The valence and conduction bands of CdF2 are separated by about 8.0 eV. The band gap of Rb2CdP2Se6 is around 2.58 eV. How wide is the band gap in CdGa4Sb4Te? It's around 0.8 eV. The band gap in BaCdGeSe4 amounts to 1.77 eV.